Reported measurements

TiMnO3 (R3c) by measurement -> unit cell a = 5.205 Å, c = 13.7 Å
C8H7NO2 (P21, 110 K) by measurement -> unit cell 9.86 Å³ per atom